Table 6. Forbidden gap of some solids
Material	E_g (eV)
gallium monosulfide	2.5
Ga0.4In1.6Se3	2.04
lithium gallium nitride	4.15
Ga0.999Eu0.001N	3.39